Table 4. Bandgap of some solids
Material	$E_g$ (eV)
Pb2Se2O7	3.49
Bi4MoWO12	2.59